| Material | Gap (eV) |
|---|---|
| Co3Si | 0 |
| lutetium orthosilicate (Lu2SiO5) | 6.6 |
| silicon dioxide (SiO2) | 9.0 |
| LaIrSi | 0 |
| osmium monosilicide (OsSi) | 0.34 |
| iron monosilicide | 0.06 |
| SiSbTe3 | 0.6 |
| lanthanum disilicide (LaSi2) | 0 |
| Cu2ZnSn0.5Si0.5S4 | 1.7 |
| GdPt3Si | 0 |